Laboratory data

[lab-measured] Nb3Sn (Pm-3n, powder): Solubility limit of Sb on the Sn site of Nb3Sn at 1200 °C: the approximate fraction x in Nb3Sn1-xSbx above which the alloy splits into a Sn-rich and a Sb-rich A15 phase with different lattice constants (the miscibility gap runs up to x = 0.7 by the text, 0.8 by the abstract): value = 0.3 fraction x of Sn replaced by Sb